Cd2NF possesses a band gap of around 2.48 eV. Another example is lithium yttrium fluoride (LiYF4), with a band gap of 10.3 eV. Nickel difluoride (NiF2) possesses a band gap of around 9.0 eV. The band gap of EuGePt is 0 eV, as it is metallic. EuAgSeF has a 2.11 eV band gap. For Eu2Ga3Ir, the band gap is zero. What is the band gap of EuPd2Sb2? It has none, as it is a metal. Europium monoxide (E_g = 1.12 eV) is a semiconductor. Consider EuErCuSe3, which has a band gap of approximately 1.79 eV. KEuGeS4 exhibits a band gap of approximately 1.71 eV.